Tl4PbI6
Band gap: 2.35 eV

Ag0.65Bi0.45I2
Band gap: 1.5 eV

niobium(V) iodide (NbI5)
Band gap: 1.0 eV

calcium iodide
Band gap: 6.0 eV

copper(I) iodide
Band gap: 3.0 eV

Cs2Sn2Br3I3
Band gap: 1.56 eV